The accepted value for the bandgap of osmium disilicide (OsSi₂) is approximately 1.4 eV.

Sc₆OsTe₂ is a metal ($E_g$ = 0 eV).

The valence and conduction bands of osmium monosilicide (OsSi) are separated by 0.34 eV.

Y₃Os₄Ge₁₃ has no bandgap: it is a metal.